Reported measurements

Rh4Pb5 (Fmmm) by measurement -> unit cell a = 5.711 Å, b = 9.84 Å, c = 26.51 Å, 20.69 Å³ per atom
BaDy2MnO5 (Pnma) by measurement -> unit cell a = 12.428 Å, b = 5.766 Å, c = 7.143 Å, 14.22 Å³ per atom
FeH12C4NCl4 (Pbcm, 250 K) by measurement -> unit cell a = 6.441 Å, b = 13.071 Å, c = 14.001 Å, 13.40 Å³ per atom
FeH12C4O8 (P21/c, 298 K) by measurement -> unit cell 8.40 Å³ per atom